Values from experiment

## CsPb2Br5 (I4/mcm, body-centered tetragonal, 80 K)
Experimental results
highest zone-centre phonon: 152 cm⁻¹

## GaSe (P-6m2, film, 2 layers)
Experimental results
highest zone-centre phonon: 308.8 cm⁻¹

## NaF (Fm-3m, film)
Experimental results
highest zone-centre phonon: 246 cm⁻¹

## MnSi (P213, B20 cubic, 40 K)
Experimental results
highest zone-centre phonon: 450.9 cm⁻¹

## TiO2 (P42/mnm, rutile)
Experimental results
highest zone-centre phonon: 826 cm⁻¹

## C9H4Cl3IO (P-1)
Experimental results
highest zone-centre phonon: 3100 cm⁻¹

## MgWO4 (P2/c)
Experimental results
highest zone-centre phonon: 917 cm⁻¹

## Si0.74Ge0.26 (Fd-3m)
Experimental results
highest zone-centre phonon: 502 cm⁻¹

## KO2 (I4/mmm)
Experimental results
highest zone-centre phonon: 1146 cm⁻¹

## MgF2 (P42/mnm, rutile, 300 K)
Experimental results
highest zone-centre phonon: 511.2 cm⁻¹

## As2Te3 (C2/m, powder, alpha, monoclinic, 300 K)
Experimental results
highest zone-centre phonon: 200 cm⁻¹

## Se (P3121, powder, chain-structured selenium)
Experimental results
highest zone-centre phonon: 236 cm⁻¹